In0.91Ga0.09As has a 0.47 eV gap.

IGZO (InGaZnO₄) is characterized by a gap of 3.5 eV.

For In₂Se₃ (R3m), the gap is approximately 1.35 eV.

The valence and conduction bands of In0.7Ga0.3As are separated by about 0.58 eV.

What is the gap of SnIn₄S₈? It is about 2.0 eV.

Ga1.2In0.8O3 exhibits a gap of 3.82 eV.